For vanadium mononitride, the band gap is zero. It takes approximately 3.27 eV to lift an electron across the band gap of Li0.5Zn0.5Ge1.5Ga0.5N3.